Reported measurements

KLiSO4 (P63, at room temperature, by ultrasonic measurement, on a single crystal) | experimental | elastic constant C44 21.5 GPa
Eu3Fe5O12 (Ia-3d) | experimental | elastic constant C44 76.2 GPa
Ni (Fm-3m, 4 K) | experimental | elastic constant C44 130.9 GPa
NaNO3 (R-3c) | experimental | elastic constant C44 11.97 GPa
Sr(NO3)2 (Pa-3, 293 K) | experimental | elastic constant C44 15.9 GPa
TiSi2 (Fddd) | experimental | elastic constant C44 75.8 GPa
Fe4.94Ni7.06 (Fm-3m) | experimental | elastic constant C44 112 GPa
LiI (Fm-3m, 300 K) | experimental | elastic constant C44 13.5 GPa